The conduction band of Al₂CdSe₄ lies 2.95 eV above its valence band. AlPt is a metal, with no band gap. For AgAlSe₂, Eg = 2.55 eV. Al₂Mg₃ is a metal (Eg = 0 eV). Ta₄AlC₃ is a metallic conductor, and has no band gap. AlPtU has a band gap of 0 eV. It is a metal.